The bandgap is 1.6 eV for Ca2ZnN2, 2.1 eV for ZnSc2S4, 3.7 eV for Zn2PN3 and 2.22 eV for Ba2ZnCu2(SeO)2.